formula	unit cell (experimental)
TiClO (Pmmn)	a = 3.365 Å
Sr3SnO (Pm-3m, powder, 300 K)	a = 5.137 Å
C7H5BrO3 (P-1, 120 K)	a = 6.963 Å, b = 7.171 Å, c = 8.016 Å
Te2Br0.65I0.35 (Pnma, 293 K)	a = 15.142 Å, b = 4.054 Å, c = 13.19 Å
FeNi (Fm-3m)	a = 3.587 Å
WOF4 (C2/m)	14.86 Å³ per atom
Zr4V5Al3 (P63/mmc, 295 K)	a = 5.29 Å, c = 8.665 Å
Be4B (P4/nmm)	a = 3.369 Å, c = 7.05 Å, 8.00 Å³ per atom
BaNi12B6 (R-3m)	c = 7.47 Å
CoCuH20C6O16 (P-1, 293 K)	8.63 Å³ per atom
NdNbO4 (C2/c)	13.14 Å³ per atom
SrCa(RuO3)2 (Pnma)	a = 5.515 Å, b = 7.779 Å, c = 5.496 Å
CsTh2Mn4P4N2 (I4/mmm, powder, 300 K)	a = 4.019 Å, c = 31.866 Å
LaS0.813Se0.187F (P4/nmm)	a = 4.06 Å, c = 6.992 Å
Ni3TeO6 (R3, 292 K)	a = 5.109 Å, c = 13.767 Å
PrNi2Ge2 (I4/mmm)	a = 4.13 Å, c = 9.83 Å, 16.77 Å³ per atom
H3C3O2 (P21, 173 K)	9.73 Å³ per atom
C10H14CoN8O2 (P-1, 150 K)	10.48 Å³ per atom
C7H11O4PS (P-1, 295 K)	10.15 Å³ per atom
LiNi0.5Mn1.5O4 (P4332, powder, cation-ordered cubic spinel, 300 K)	a = 8.164 Å
FeF2 (P42/mnm)	a = 4.696 Å, c = 3.308 Å
Mo2C0.92N0.08 (Pbcn)	a = 4.737 Å, b = 6.024 Å, c = 5.19 Å
PtS2 (P-3m1)	a = 3.543 Å, c = 5.039 Å, 18.26 Å³ per atom
Mn5SiC (Cmc21)	a = 10.198 Å, b = 8.035 Å, c = 7.63 Å, 11.16 Å³ per atom
CaCo(GeO3)2 (C2/c, powder, 1.4 K)	a = 10.148 Å, b = 8.952 Å, c = 5.427 Å
SmAgZnP2 (P-3m1)	a = 4.125 Å, c = 6.692 Å
Na2CuH4O4 (Pna21)	a = 6.75 Å, b = 6.726 Å, c = 8.993 Å, 9.28 Å³ per atom
CsEr2Cu3S5 (Cmcm)	a = 3.948 Å, b = 14.109 Å, c = 16.672 Å, 21.11 Å³ per atom
DyMgPb (I4/mmm, powder, 295 K)	a = 4.407 Å, c = 15.947 Å
Cu0.93Sb0.07 (Fm-3m)	a = 3.679 Å
ZnS (P63mc, powder, 298 K)	c = 6.256 Å
Li2MnP4O12 (Pnma, 296 K)	a = 9.43 Å, b = 9.275 Å, c = 10.097 Å, 11.62 Å³ per atom